Values from experiment

## Pd (Fm-3m): Cubic lattice parameter of fcc Pd with 15.07 at.% Ru, quenched from 1500 C, down from 3.87892 at 8.57 at.% Ru. The source prints no unit; the values appear to be in kX (1 kX = 1.00206 A)
Experimental results
value: 3.8747 kX (inferred; no unit printed)

## Pd (Fm-3m): Cubic lattice parameter of fcc Pd with 8.57 at.% Ru, quenched from 1500 C; it falls as Ru is added. The source prints no unit; the values appear to be in kX (1 kX = 1.00206 A)
Experimental results
value: 3.8789 kX (inferred; no unit printed)